Table 5. Band gap of some solids
Material	E_g (eV)
americium	0
argon	14.2
Ga0.5In0.5As	0.72
LaCoAsO	0